The conduction band of NaSbSe2 lies 1.3 eV above its valence band. What is the band gap of BaCu2Ge0.3Sn0.7Se4? It is approximately 1.57 eV. For Pb0.83Sn0.17Se, the band gap is approximately 0.11 eV. SnSe0.9Te0.1 has a 0.76 eV band gap. How wide is the band gap in La2Mn2Se2O3? It's 1.38 eV. SnS0.83Se1.17's band gap is approximately 1.53 eV. Ta2PdSe6 is a metal (Eg = 0 eV). GePb4Se5 (Eg = 0.35 eV) is a narrow-gap material. Another example is CdTl2SnSe4, with a band gap of 1.39 eV. For Se0.5Te0.5, the band gap is around 0.75 eV.